FeCr2O4 is a semiconductor with a band gap of 2.5 eV.

Pb3Nb4O13 is characterized by a band gap of 2.95 eV.